| Crystal | Band gap (eV) |
|---|---|
| LaTl₃ | 0 |
| La₂Rh₃Ge₅ | 0 |
| La₃Sb₄Au₃ | 0.15 |
| La₂CrO₆ | 2.39 |
| LaCoGe₃ | 0 |
| LaPd₃ | 0 |